Laboratory data

## FeSi (P213): Effective mass of the holes introduced by replacing 1.5 to 2.5% of the Si in FeSi with Al, from the linear specific-heat term in a free-electron analysis with 8 degenerate valleys (uncertainty 2 m_e; 55 m_e if the degeneracy is ignored)
Experimental results
value: 14 m_e

## InSe (R3m, nanostructure, 5 layers, 4.2 K): In-plane reduced mass of the exciton in an InSe sheet about 5 layers thick (the mass itself, ±0.01, not a change; it equals the value found in bulk flakes of over 20 layers)
Experimental results
value: 0.14 m_e

## Si (Fd-3m, transverse): Hole mass perpendicular to the stress axis in the light-hole-like split valence band (the top band under compression), in the limit of large uniaxial stress along <111>
Experimental results
value: 0.369 m_e